Consider Si3(BiO3)4, which has a bandgap of about 4.35 eV. BiNa is a metal (Eg = 0 eV). RhBi2 has no bandgap: it is a metal. Cs3Bi2I6Cl3 and Cs3Bi0.4Sb1.6Br9 have bandgaps of 2.07 and 2.47 eV, respectively. PbBiO2Cl has a bandgap of 2.55 eV.